| Compound | $E_g$ (eV) |
|---|---|
| CuSeO3 | 3.9 |
| ThTeO | 1.45 |
| NbO2 | 0.88 |
| ScVO4 | 3.49 |